Laboratory data

composition & method & unit cell \\
\hline
Yb2PdGe3 (P6/mmm) & experiment & a = 8.468 Å, c = 4.075 Å \\
Mo2C (Pbcn, powder) & experiment & a = 4.731 Å \\
Ba8Al8.54Si37.46 (Pm-3n, powder, type I clathrate) & experiment & a = 10.489 Å \\
InNi2 (P63/mmc) & experiment & a = 4.265 Å, c = 5.163 Å, 13.56 Å³ per atom \\
SrLuCuTe3 (Cmcm, 293 K) & experiment & c = 11.141 Å \\
TlSe (I4/mcm) & experiment & a = 8.02 Å, c = 6.971 Å, 28.02 Å³ per atom \\
Rb3Cr2I9 (P63/mmc, 296 K) & experiment & a = 7.947 Å, c = 20.161 Å \\
NaErO2 (R-3m) & experiment & a = 3.384 Å, c = 16.595 Å, 13.72 Å³ per atom \\
Mn2CoAl (F-43m, polycrystal) & experiment & a = 5.839 Å \\
ZrInCu2 (Fm-3m) & experiment & a = 6.37 Å, 16.15 Å³ per atom \\
HgH10C6O2 (P21/c, 173 K) & experiment & 10.07 Å³ per atom \\
NpCuSe2 (P21/c, 100 K) & experiment & 21.90 Å³ per atom \\